| Crystal | Eg (eV) |
|---|---|
| K₂ZnS₂ | 3.9 |
| ZnO | 3.35 |
| Cu1.85Zn0.66Cd0.44SnS4.1 | 1.41 |
| ZnCN₂ | 4.32 |